The accepted value for the band gap of CF0.5 is approximately 2.2 eV.

With a band gap of 5.3 eV, Ba₅(BO₃)₃F is an insulator.

E_g(BaSF) = 2.7 eV.

Cs₂AgF₄ is a semiconductor with a band gap of 2.2 eV.

The valence and conduction bands of Swarts reagent (SbF₃) are separated by approximately 4.3 eV.

Pb₂Ti₄O₉F₂ is a semiconductor whose band gap is around 3.0 eV.

The band gap in yttrium oxide fluoride (YOF) amounts to approximately 7.2 eV.

With a band gap of approximately 0.9 eV, BaFMgBi is a semiconductor.

Magnesium fluoride (MgF₂) is an insulator whose band gap is 12.2 eV.

Sodium fluoride (NaF) is known to have a band gap of 11.5 eV.